What is the band gap of Cu1.92Zn0.98Ge0.18Si0.85Se4? It is about 1.95 eV.

Si exhibits a band gap of approximately 1.12 eV.

$E_g$(Os₂Si₃) = 2.3 eV.

OsSi is characterized by a band gap of about 0.34 eV.

What is the band gap of CaSiN₂ (orthorhombic)? It is about 4.16 eV.

The band gap of NbReSi is 0 eV, as it is metallic.

Y₄AlSiNO₈ has a band gap of around 4.56 eV.

The band gap of Ce₆Si₄S₁₇ is approximately 2.56 eV.

For ScRuSi, the band gap is zero.

Li₂In₂SiSe₆ exhibits a band gap of 2.54 eV.